Another example is CsZnPrTe3, with a bandgap of 2.12 eV. Consider cesium triiodide, which has a bandgap of around 1.79 eV.